The band gap is 3.66 eV in Lu0.5Yb0.5VO4, against 1.8 eV in BiMnVO5.